Table 6. Band-gap energy of some solids
Material	$E_g$ (eV)
La0.92Bi1.08S3	0.98
BaZr0.9999Bi0.0001O3	4.9
BiOBr0.375I0.625	1.76
BiI3	1.7
BiCuOS0.5Se0.5	0.89
Mg3Sb1.5Bi0.5	0.28
GdFe2BiO6	1.8
BiSnSbO6	2.83
Bi2K	0
K0.5Bi0.5TiO3	3.01